Consider Nd₃WO₆Cl₃, which has a bandgap of 3.66 eV. GeFe₂O₄ is characterized by a bandgap of approximately 2.3 eV. The valence and conduction bands of PrVO₄ are separated by about 3.06 eV. Nb₈Cu₂O₂₁ exhibits a bandgap of about 1.65 eV.